Table 8. Band gap of some solids
Material	$E_g$ (eV)
HfAl3	0
BaHf0.057Zr0.943S3	1.87
Hf0.3Ti0.7Se2	0.1
HgIn2Se4	1.45